compound	unit cell (experimental)
Mn2Te3O8 (C2/c, powder)	a = 12.896 Å, b = 5.398 Å, c = 11.907 Å
RuC4O4 (P21/c)	15.91 Å³ per atom
SrIr4In2Ge4 (I-42m)	a = 6.9 Å, c = 8.712 Å
Sn0.98Pd2.908Ag0.112 (Pm-3m)	a = 3.983 Å
BaRuO3 (R-3m, 9-layer polytype, powder)	a = 5.748 Å, c = 21.578 Å
Ni2.94Ge0.3Al0.76 (Pm-3m)	a = 3.575 Å
YGa6 (P4/nbm)	a = 5.947 Å, c = 7.549 Å, 19.07 Å³ per atom
K4V5CuClO15 (P4)	a = 8.869 Å, c = 5.42 Å, 16.40 Å³ per atom